Laboratory data

Measurements on CsLi2(HO)3 (P21/m) yield a unit cell of a = 6.519 Å, b = 5.271 Å, c = 6.401 Å.
Measurements on K2Al2O3F2 (C2/m) yield a unit cell of a = 11.217 Å, b = 8.164 Å, c = 6.123 Å.
Measurements on NaTiSi2O6 (P-1, 170 K) yield a unit cell of 10.91 Å³ per atom.
Measurements on Sr0.93Ca0.07Co2Ge2 (I4/mmm) yield a unit cell of a = 4.064 Å, c = 10.63 Å.
By experiment, one obtains for PuPt3 (Pm-3m) a unit cell of a = 4.105 Å, 17.29 Å³ per atom.
By experiment, one obtains for Ba4Tl2Cu2HgO10 (I4/mmm) a unit cell of a = 3.858 Å, c = 42.203 Å, 16.53 Å³ per atom.
By experiment, one obtains for K2SiH6 (Fm-3m, powder) a unit cell of a = 7.843 Å.
By experiment, one obtains for K2AlH2OF5 (Cmcm) a unit cell of a = 9.2 Å, b = 8.119 Å, c = 7.486 Å, 12.71 Å³ per atom.